The band gap is 3.01 eV for K0.5Bi0.5TiO3, 2.32 eV for KGaGeSe₄, 1.0 eV for KAg₃Se₂, 1.6 eV for KBiFe₂O₅, 3.3 eV for K₄Nb₆O₁₇, 2.3 eV for K₄Ce₂Ta₁₀O₃₀, 1.1 eV for K₃Sb (α), 2.01 eV for K₂HgSnSe₄, 4.0 eV for K₃Ta₃B₂O₁₂ and 0.5 eV for K0.8Fe1.6Se2.